| Crystal | Band gap (eV) |
|---|---|
| Cu3SbSe3 | 0.95 |
| Tb4Ti(SeO)4 | 0.33 |
| PbBi2Se4 | 0.32 |
| Zn0.12Mn0.88Ga2Se4 | 2.65 |
| Sb0.4Bi0.6SeI | 1.34 |
| HgCr2Se4 | 0.84 |